Laboratory data

Ca2CuO3 (Immm, powder) by measurement -> highest zone-centre phonon 670 cm⁻¹
GaAs (F-43m) by measurement -> highest zone-centre phonon 269 cm⁻¹
Mg2.84Fe0.04Al0.03Si2.02H4.09O9.09 (P31m, 295 K) by measurement -> highest zone-centre phonon 3703 cm⁻¹
TeO2 (P41212, alpha-TeO2 tetragonal) by measurement -> highest zone-centre phonon 784 cm⁻¹
S (C2/c, 183 K) by measurement -> highest zone-centre phonon 489 cm⁻¹
KCl (Fm-3m, film) by measurement -> highest zone-centre phonon 142 cm⁻¹
ErFeO3 (Pnma, 295 K) by measurement -> highest zone-centre phonon 643 cm⁻¹
Li2O2 (P63/mmc, powder) by measurement -> highest zone-centre phonon 790 cm⁻¹
Sr2Fe0.47Ni0.50Te0.94O6 (C2/m, 295 K) by measurement -> highest zone-centre phonon 755 cm⁻¹
VPbO3 (P4mm, powder) by measurement -> highest zone-centre phonon 876 cm⁻¹
In2O3 (R-3c, the highest Raman-active mode, of Eg symmetry, at room temperature, by Raman scattering, on a powder) by measurement -> highest zone-centre phonon 590 cm⁻¹
PbTe (Fm-3m, rocksalt, 100 K) by measurement -> highest zone-centre phonon 25.81 cm⁻¹